Measurements on Ge (Fd-3m, light) yield a hole mass of 0.0427 mₑ.